NaRhO2 is characterized by a band gap of 1.8 eV. RhZr is metallic, so its band gap is 0 eV.